Pt has no band gap: it is a metal.

PtSb2 has a 0.1 eV band gap.

LaPt5 is a metal, with no band gap.

Al2Pt is metallic, so its band gap is 0 eV.